Table 5. Band gap of some solids
Material	$E_g$ (eV)
BaTeH2(OF2)2	5.9
BaAlBO3F2	7.52
K0.8Fe1.6Se2	0.5
iron carbide (Fe3C)	0
iron ditelluride (FeTe2)	0.92
Dy(FeGe)2	0
CaKFe4As4	0
CuFe2Ge2	0
iron digermanide (FeGe2)	0
BaFe2(PO4)2	1.5